Another example is MnCdTe₂, with a forbidden gap of 2.1 eV. Manganese(II) pyrovanadate exhibits a forbidden gap of around 1.75 eV.